- Ni2MnSb (Fm-3m): saturation moment per atom (measured) 0.805 μB
- Co2HfAl (Fm-3m): saturation moment per atom (measured) 0.205 μB
- Ni0.2Mn0.8Al (Pm-3m, 4 K): saturation moment per atom (measured) 0.62 μB
- GdNiAl4Ge2 (R-3m, polycrystal, 3 K): saturation moment per atom (measured) 0.8413 μB